Table 4. Forbidden gap of some solids
Material	$E_g$ (eV)
LiGaSiS4	4.11
Ca2MgSi2O7	7.0